ErPd2Sn is a metal, with no forbidden gap.

What is the forbidden gap of Y2PdGe3? It has none, as it is a metal.

LuPd2Sn has no forbidden gap: it is a metal.

What is the forbidden gap of Pb2Pd? It has none, as it is a metal.

CaPd2As2 has a forbidden gap of 0 eV. It is a metal.

InPd is a metal (E_g = 0 eV).

PdS2 is known to have a forbidden gap of 0.7 eV.

PdTl2 is a metal, with no forbidden gap.

What is the forbidden gap of UPd2Ga? It has none, as it is a metal.

For LaPdBi, E_g = 0.05 eV.